Forbidden gap
- InMg3: 0 eV
- MgO: 7.8 eV
- MgNi3C: 0 eV
- BaMg3SiN4: 4.0 eV
- LaMgNi4: 0 eV
- Mg2CoH5: 2.0 eV
- Eu(MgBi)2: 0.3 eV
- Mg2SiO4: 8.7 eV
- MgY6Si2S14: 2.26 eV
- Sr2MgMoO6: 2.7 eV